Band gap
- LiGaSiS4: 4.11 eV
- LiNb0.11Ta0.89O3: 4.01 eV